Some typical values of the band-gap energy are 3.1 eV for SbNbO4, 0.2 eV for Nb3Se12I, 0 eV for Nb2P5, 0 eV for Nb2B5, 0 eV for NbRuB and 0 eV for Nb5Se4.